composition, source, unit cell
Ba3Bi2P4O16 (C2/c), lab-measured, 14.60 Å³ per atom
PaO2 (Fm-3m), lab-measured, "a = 5.518 Å, 14.00 Å³ per atom"
"H4C6OF2 (P212121, 298 K)", lab-measured, "a = 4.806 Å, b = 5.717 Å, c = 20.077 Å, 10.61 Å³ per atom"
Sr3CuIrO6 (C2/c), lab-measured, "a = 9.298 Å, b = 9.714 Å, c = 6.71 Å"